Band gap
- Cu2ZnSn0.1Ge0.9S4: 2.2 eV
- Ti2GeC: 0 eV